Band-gap energy
- RbSnAsS₅: 2.07 eV
- CuHgSCl: 1.52 eV
- K₃Ta₂S₁₁: 2.21 eV
- Tl₄SiS₄: 2.2 eV
- V0.3333TiS2: 0 eV
- Hg₃AsS₄Br: 2.43 eV